Cu1.10Ga1.09Ge0.91S4 is known to have a bandgap of 2.49 eV. For MnAlGe, the bandgap is zero.